BP is a semiconductor with a band gap of 2.0 eV.

ZnSiP₂ possesses a band gap of around 2.1 eV.

Another example is Pb₂P₂Se₆, with a band gap of 1.88 eV.

For FePSe₃, $E_g$ = 1.3 eV.

As0.72P0.28 possesses a band gap of around 0.17 eV.

The band gap of LaNiPO is 0 eV, as it is metallic.